With a gap of approximately 0.24 eV, Ca2Os2O7 is a narrow-gap material. CaIrSi3 is metallic, so its gap is 0 eV. Take the gap of CaO to be 7.0 eV. The conduction band of Ca2CuO3 lies 1.7 eV above its valence band. With a gap of about 3.6 eV, Sr2CaWO6 is a wide-gap material. CaAs3 has a gap of around 0.17 eV. Ca2Sn is a semiconductor whose gap is 0.9 eV. Take the gap of Ca(ZnSb)2 to be approximately 0.26 eV. CaMgSi exhibits a gap of about 0.26 eV. E_g(Ca12Al14O33) = 7.0 eV.